Aluminum (Al) is a metallic conductor, and has no gap. Aluminum nitride (AlN) (E_g = 6.2 eV) is an insulator. Manganese aluminum germanide is a metallic conductor, and has no gap. The gap of CuAl0.5Ga0.5O2 is 2.84 eV. Take the gap of Al4SiO8 to be 7.7 eV. The gap in CsAl0.33W1.67O6 amounts to 3.5 eV. Zr3Al2 has a gap of 0 eV. It is a metal. The gap in silver aluminum oxide (AgAlO2) amounts to approximately 2.95 eV. What is the gap of Zr2Al? It has none, as it is a metal. The conduction band of Al23O27N5 lies around 6.2 eV above its valence band.